Band gap
- LaPt: 0 eV
- La2CuSbS5: 2.06 eV